What is the band gap of BaCu2S2? It is 2.3 eV.

LaTmS3 exhibits a band gap of 1.6 eV.

Take the band gap of Cs2Hg3S4 to be approximately 2.81 eV.

In8S2.82Te12.18 is known to have a band gap of 1.12 eV.

Consider Ba3In2O5Cu2S1.5Se0.5, which has a band gap of 1.65 eV.

The band gap in Ba3FeS4Cl amounts to 1.65 eV.

MnC2(SN)2's band gap is around 4.2 eV.

CdEr2S4 is a semiconductor whose band gap is 1.8 eV.

Cd(LuS2)2's band gap is approximately 2.5 eV.

For InPS4, $E_g$ = 3.44 eV.